The bandgap is 4.09 eV for KLaTiO4, 0 eV for Ti2In5, 0.3 eV for BaTiS3, 0 eV for FeTi, 3.5 eV for K2Ti6O13, 0 eV for TiRh3, 3.0 eV for TiO2 (rutile), 0 eV for Ti3Bi, 0 eV for TiBe2 and 3.3 eV for Sr0.95Ti0.995Cu0.005O3.